Band gap
- NaTePO₅: 3.83 eV
- Ba₃S(GeOS₃): 3.63 eV